Take the band gap of ScCuCa0.05O2 to be around 3.93 eV.

NaMnPO₄ is an insulator whose band gap is 5.18 eV.

Consider Zn₄B₆O₁₃, which has a band gap of 5.8 eV.

BiGdO₃ is a semiconductor whose band gap is about 2.25 eV.

The accepted value for the band gap of ThTeO is 1.45 eV.

BaAl₂B₂O₇ possesses a band gap of 6.19 eV.